Experimental results

- CoBr2 (P-3m1): Nearest-neighbour exchange constant J1 within a Co plane of CoBr2, fitted to measured spin waves with an anisotropic effective S=1/2 Hamiltonian that also has second- and third-neighbour terms; positive means ferromagnetic, favouring parallel spins in the plane: value (measured) 2.01 meV
- HfN (Fm-3m, film, 295 K): Approximate energy of the highest optical phonon (a ScN-like LO mode) near the zone centre, wavevector in plane along [100], at room temperature in a (001) HfN/ScN superlattice of 6 nm HfN and 6 nm ScN (about 26 planes of each); the zone-centre optical phonon of a pure HfN film in the same work is at 65.4 meV: value (measured) 84 meV
- Sr2CuWO6 (I4/m, powder): Dominant in-plane next-nearest-neighbour Cu-O-W-O-Cu exchange constant J2 (S = 1/2; negative is antiferromagnetic) with all Sr replaced by Ba (x = 1, Ba2CuWO6), fitted to measured susceptibility; unsubstituted Sr2CuWO6 has -9.5 meV by inelastic neutron scattering: value (measured) -10 meV
- CdSe (P63mc, film): Activation energy for thermal quenching, above 100 K, of the 1.35 eV photoluminescence band attributed to the Se vacancy: value (measured) 130 meV
- AlSb (F-43m): Excitation energy of the dilute Se donor in AlSb (Se normally on the Sb site, not Al) from its 1s level up to a bound excited state: the lower of its two main infrared absorption lines (line 1), at liquid-helium temperature: value (measured) 117.13 meV
- SiC (P63mc, 4-layer polytype): ionisation energy (depth below the conduction band edge) of the P donor on the hexagonal site of 4H-SiC at about 3.2e18 P per cm3 (P is generally taken to replace Si rather than C): value (measured) 40 meV
- PbS (Fm-3m, 300 K): Energy width of the Tl resonant impurity band in Tl-doped PbS at 300 K, from the Tl-induced infrared absorption; upper end of the reported range of 10 to 20 meV: value (measured) 20 meV
- SiC (P63mc, 4-layer polytype): Depth below the conduction band edge (positive = inside the gap) of the shallower acceptor level of dilute Ti in 4H-SiC, assigned to Ti on the hexagonal Si site; uncertainty 8 meV: value (measured) 117 meV
- GaAs (F-43m, 1.5 K): Approximate donor binding energy in Se-doped GaAs under 41 kbar of hydrostatic pressure, where the Gamma and X conduction-band edges cross (positive = below the conduction-band edge); the level deepens as pressure rises: value (measured) 115 meV
- CdTe (F-43m, film, 5 K): Band gap (first heavy-hole to first conduction subband) at 5 K of a (001) superlattice of 67 A HgTe wells (about 21 cation planes) and 60 A Cd-rich barriers (about 19 planes). The barriers are not pure CdTe but Hg(1-x)Cd(x)Te with mean x about 0.63: value (measured) 27 meV
- Ge(BiTe2)2 (R-3m, 4 K): Energy of the surface Dirac point relative to the Fermi level (positive = above it; not a band gap) with 50% of the Bi in GeBi2Te4 replaced by Sb, from the tunnelling dI/dV minimum; it is -280 meV without Sb: value (measured) 230 meV
- C (P63/mmc, film, 5 layers, 30 K): Fermi level minus Dirac-point energy in graphene whose top layer has 0.08 at.% N, about 90% of it substitutional; positive means electron doping, and the undoped sample gives 0 (a band shift, not a gap: no gap opening was seen): value (measured) 80 meV
- Cu (Fm-3m, film, 0.418 nm, (111) face): Work function of a 2.0-monolayer (0.42 nm) epitaxial Cu(111) film on Pd(111) minus that of the bare Pd(111) substrate (negative means lower than bare Pd). This is the minimum of the curve against Cu thickness; thicker films level off at -690 meV: value (measured) -725 meV
- SiC (P63mc, 6-layer polytype): Depth below the conduction-band edge of the third of three deep acceptor-like oxygen-related levels in O-implanted 6H-SiC; dilute O, structure not identified and possibly a complex rather than isolated O on a C site: value (measured) 610 meV
- Bi2S3 (Pnma, film, 8 nm): Narrowing of the direct optical band gap of a Bi2S3 sheet as its thickness increases from about 2.5 nm (gap 2.3 eV) to about 8 nm; approximate, positive means the thicker sheet has the smaller gap: value (measured) 100 meV
- Cu (Fm-3m, surface, (111) face, fcc, 300 K): work function change relative to clean Cu(111), saturation at 3.0 ML Pd: value (measured) 660 meV
- GaSb (F-43m, film): binding energy of the shallow carbon acceptor, above the valence-band top: value (measured) 12.9 meV
- TePb (Fm-3m, film, 10 nm, 300 K): Blue shift of the room-temperature band-edge photoluminescence peak of a (001) PbTe layer about 10 nm thick between CdTe barriers, relative to a 3 micrometre bulk-like PbTe film (positive means a wider gap in the thin layer): value (measured) 84 meV
- La2NiO4 (Cmce, film, 12 nm, 16 K): Next-nearest-neighbour in-plane Ni-Ni exchange J2 (S = 1, each pair counted once, positive is antiferromagnetic) under nominal -1.9% compressive biaxial strain in the NiO2 plane (on LaAlO3, a = 3.793 Å against the source's bulk 3.868 Å): value (measured) 6.95 meV
- In2O3 (Ia-3): Rise of the dipole-allowed optical absorption onset over that of pure In2O3 when 5% of the In is replaced by Ga (positive is a blueshift): value (measured) 70 meV
- SiC (P63mc, 4-layer polytype): Depth below the conduction band edge (positive = inside the gap) of the deeper acceptor level of dilute Ti in 4H-SiC, assigned to Ti on the cubic Si site; uncertainty 10 meV: value (measured) 160 meV
- ZrSe2 (P-3m1): Energy of the valence-band top at the A point relative to the Fermi level (negative = below it) in undoped ZrSe2, the x = 0 reference of a Ti(x)Zr(1-x)Se2 series; not the band gap itself: value (measured) -980 meV
- CdSe (P63mc, 8 K): Rise of the free-exciton energy (band edge) of wurtzite CdSe when about 0.3% of Cd is replaced by Cr (x ≈ 0.003), doped minus undoped, at 8 K: value (measured) 7 meV
- SiC (P63mc, 4-layer polytype): ionisation energy (depth below the conduction band edge) of the P donor on the hexagonal site of 4H-SiC, where P replaces Si rather than C: value (measured) 60 meV